Values from experiment

compound & method & unit cell \\
\hline
CuH8C4N2O2F2 (P21/c, 20 K) & experiment & 9.6 Å³ per atom \\
Pr2Zr2O7 (Fd-3m, powder, cubic pyrochlore, 300 K) & experiment & a = 10.71 Å \\
TmNi4In (F-43m, polycrystal) & experiment & a = 7.01 Å \\
Mn4SiTeCl2O7 (P21/m, 293 K) & experiment & 14.8 Å³ per atom \\
Be2Te7Cl6 (Pnnm) & experiment & a = 5.42 Å, b = 9.75 Å, c = 16.64 Å, 29.3 Å³ per atom \\
Ba0.6Sr0.4MoO4 (I41/a) & experiment & c = 12.47 Å \\
PtPb (P63/mmc, powder) & experiment & a = 4.26 Å, c = 5.47 Å \\
CrHO2 (R3m) & experiment & a = 2.98 Å, c = 13.48 Å, 8.7 Å³ per atom \\
Ta0.975W0.025 (Im-3m) & experiment & a = 3.3 Å \\
Pt0.93Sn0.07 (Fm-3m) & experiment & a = 3.95 Å \\
Nb2Se (C2/m) & experiment & a = 13.99 Å, b = 3.42 Å, c = 9.28 Å \\
Ti3Cu3O (Fd-3m) & experiment & a = 11.24 Å, 12.7 Å³ per atom \\
Ti3ZnC2 (P63/mmc, powder) & experiment & a = 3.09 Å, c = 18.72 Å \\
ScGaMgO4 (R-3m) & experiment & a = 3.27 Å, c = 25.62 Å \\
VBiSe2O8 (P21/c, 293 K) & experiment & 13.7 Å³ per atom \\
C5H6O5NCl (P-1, 291 K) & experiment & 10.6 Å³ per atom \\
Li6PO5Br (F-43m) & experiment & a = 8.3 Å \\
Co0.75Mn0.25B (Pnma) & experiment & a = 5.39 Å, b = 3 Å, c = 4.01 Å \\
Cr1.96Fe0.04O3 (R-3c) & experiment & a = 4.96 Å, c = 13.59 Å \\
Sm2Au5F21 (P41212) & experiment & a = 8.22 Å, c = 25.72 Å, 15.5 Å³ per atom \\
CoSO4(H2O) (C2/c, monoclinic kieserite type (alpha), C2/c setting, 293 K) & experiment & a = 6.97 Å, b = 7.59 Å, c = 7.63 Å \\
CaZnAsHO5 (P212121) & experiment & a = 5.93 Å, b = 7.51 Å, c = 9.04 Å, 11.2 Å³ per atom \\
BaTe2H2O8 (P21/c, 295 K) & experiment & 12.9 Å³ per atom \\
C2H11O8N9 (Cc, 100 K) & experiment & 9.1 Å³ per atom \\
RbTaTeO6 (Fd-3m) & experiment & a = 10.27 Å \\
Au5Cd8 (I-43m) & experiment & a = 10.03 Å \\
ZnAs2 (P21/c) & experiment & a = 9.29 Å, b = 7.69 Å, c = 8.01 Å \\
SrYb2O4 (Pnma) & experiment & a = 9.98 Å, b = 3.35 Å, c = 11.73 Å, 14.0 Å³ per atom \\
DyHTe (P-6m2) & experiment & a = 4 Å \\
SrLiC3N3O3 (C2/c, 293 K) & experiment & 10.9 Å³ per atom \\
Ti2SiC (P63/mmc, powder) & experiment & a = 3.05 Å, c = 12.8 Å \\
BiAsO4 (I41/a, powder) & experiment & a = 5.08 Å, c = 11.69 Å \\